| Crystal | Bandgap (eV) |
|---|---|
| Rb2Cr3As3 | 0 |
| lithium zinc arsenide (LiZnAs) | 1.51 |
| As0.7P0.3 | 0.28 |
| LiEuAsS3 | 2.0 |
| GaAs0.6P0.4 | 1.91 |
| FeAsSe | 0.6 |
| arsenic(II) sulfide (As4S4) | 2.5 |
| AsOsZr | 0 |
| iridium diarsenide | 1.0 |
| barium manganese arsenide | 0.86 |